Some typical values of the forbidden gap are 3.1 eV for ZnS0.7O0.3 and 2.61 eV for Zn0.92Cd0.08Se.